Cu3Pd is a metal, with no band gap. The band gap of UAgCu4 is 0 eV, as it is metallic. Consider KThCuS3, which has a band gap of around 2.95 eV. CuNbN2 has a 1.3 eV band gap.